Table 1. Gap of some solids
Material	Eg (eV)
Hg₂GeTe₄	0.4
Ag₂GeTe₃	0.25
dimagnesium germanide	0.54
Sr₃Ge₂O₄Se₃	2.96